Some typical values of the band gap are 2.0 eV for La5Cu6O4S7, 3.17 eV for CuAl0.75Ga0.25O2, 0 eV for Cu2MnAl and 0 eV for LaCuGa3.